CsZnAgS₂ is known to have a bandgap of approximately 2.12 eV.

Hg₃AsS₄Br possesses a bandgap of 2.43 eV.

The conduction band of NdSF lies about 2.6 eV above its valence band.

NbS₃ (P21/m) ($E_g$ = 0.38 eV) is a narrow-gap material.